| Compound | E_g (eV) |
|---|---|
| PuB2C | 0 |
| Pu2TeO2 | 0.65 |
| PuP | 0 |
| PuS | 0.24 |